Ba3MnNb2O9 (P-3m1, polycrystal, 5 K) | experimental | static permittivity 33
Yb2Si2O7 (C2/m, polycrystal, 96% dense) | experimental | static permittivity 7.6
NaF (Fm-3m) | experimental | static permittivity 5
BN (F-43m) | experimental | static permittivity 6.8
CoTa2O6 (P42/mnm) | experimental | static permittivity 29
Sr4Ti3O10 (I4/mmm, ceramic, Ruddlesden-Popper n=3, 300 K) | experimental | static permittivity 76
Sb2O3 (Fd-3m, film, 300 nm) | experimental | static permittivity 12
Ca0.8Sr0.2MnO3 (Pnma) | experimental | static permittivity 35
BaIF (P4/nmm) | experimental | static permittivity 8.8
Nd3Ga5O12 (Ia-3d) | experimental | static permittivity 13
InBiO3 (Pnma, film) | experimental | static permittivity 45
Y2SiO5 (C2/c, monoclinic, along b, 296 K) | experimental | static permittivity 10
AgTaO3 (R-3c, powder) | experimental | static permittivity 150
Ga2O3 (C2/m, along b, by terahertz ellipsometry, on a single crystal) | experimental | static permittivity 11
Sr2TiO4 (I4/mmm, ceramic, tetragonal Ruddlesden-Popper n=1) | experimental | static permittivity 39
Bi2O2Se (I4/mmm, in the basal plane) | experimental | static permittivity 500